E_g(lutetium vanadate (LuVO4)) = 3.8 eV.

It takes 8.27 eV to lift an electron across the gap of lutetium orthophosphate.

E_g(LiNb0.11Ta0.89O3) = 4.01 eV.

For LiNb0.94Ta0.06O3, E_g = 3.87 eV.